$E_g$(Ba2As2Se5) = 1.45 eV. For InAs0.76P0.24, $E_g$ = 0.61 eV. LaOs4As12 is a metal ($E_g$ = 0 eV). AgAs2La is metallic, so its band gap is 0 eV. Consider CaAs3, which has a band gap of 0.17 eV. SrRu2As2 has a band gap of 0 eV. It is a metal. The conduction band of As0.72P0.28 lies 0.17 eV above its valence band. Uranium monoarsenide has no band gap: it is a metal. Arsenic(III) iodide (AsI3) is a semiconductor. Its band gap is around 2.08 eV. For In3GaAs4, $E_g$ = 0.57 eV.